Reported measurements

Cu (Fm-3m, polycrystal, 273 K): relative decrease of a wire's resistivity per atmosphere of hydrostatic pressure (positive means that it falls), at low pressure and 0 °C, corrected for the change of dimensions by measurement -> value 2.2 × 10⁻⁶ per atm